composition, source, unit cell
Pd2.852Au0.220Sn0.928 (Pm-3m), measured, a = 3.983 Å
Gd1.4La0.6Ni7 (P63/mmc), measured, "a = 5.002 Å, c = 24.343 Å"
"Tb2Mg3Ni2 (Cmmm, 295 K)", measured, "a = 3.979 Å, b = 21.203 Å, c = 3.658 Å, 22.04 Å³ per atom"
LuNi5 (P6/mmm), measured, c = 3.961 Å
CsErS2 (R-3m), measured, "a = 4.039 Å, c = 24.017 Å"
La2Si2O7 (P-1), measured, 13.17 Å³ per atom
"SrSn4 (Cmcm, orthorhombic Cmcm, 100 K)", measured, "a = 4.581 Å, b = 17.315 Å, c = 7.024 Å"
"Ti0.95La0.05O2 (I41/amd, nanostructure)", measured, "a = 3.809 Å, c = 9.427 Å"